Band-gap energy
- IrSi3As3: 1.2 eV
- MgSiN2: 5.6 eV